Reported measurements

Experiments find that C2H3O2N5 (P21/c, 200 K) has a unit cell of 10.71 Å³ per atom.